| Compound | $E_g$ (eV) |
|---|---|
| Si0.046Ge0.945Sn0.009 | 0.7 |
| RuSi0.5Ge0.5 | 0.2 |